Consider Sr₂InO₃CuSe, which has a band gap of about 1.88 eV.

Take the band gap of BaV₂SeO₈ to be approximately 2.13 eV.

Ca₃Ti₂O₇ is known to have a band gap of approximately 3.94 eV.

For Na₂La₂Ti₃O₁₀, the band gap is around 3.5 eV.